CrBr₃'s bandgap is around 1.48 eV. Sr₂CrNbO₆ (Eg = 2.36 eV) is a semiconductor. HgCr₂Se₄ is a semiconductor. Its bandgap is 0.84 eV. The bandgap of Co0.3333TiS2 is 0 eV, as it is metallic. Co₃Si is metallic, so its bandgap is 0 eV. CoBi₃ is a metallic conductor, and has no bandgap. The accepted value for the bandgap of CuCo₂O₄ is about 1.38 eV. Zr₂Co is metallic, so its bandgap is 0 eV. CoTa₂O₆ has a 3.22 eV bandgap. CoNb₄Si is a metal (Eg = 0 eV).